Table 5. Forbidden gap of some solids
Material	E_g (eV)
Ba3In2Cu2Se2O5	1.32
CuTa2O6	2.4